Some typical values of the gap are 0.24 eV for Pb0.97Sn0.03Se and 1.9 eV for PbO (tetragonal).